| Material | $E_g$ (eV) |
|---|---|
| Rb2Gd4Cu4S9 | 1.94 |
| Gd | 0 |
| Gd3Al5O12 | 5.87 |
| GdMnO3 | 1.2 |